| Material | E_g (eV) |
|---|---|
| Ba2BiInS5 | 1.55 |
| Ga1.4In0.6O3 | 3.98 |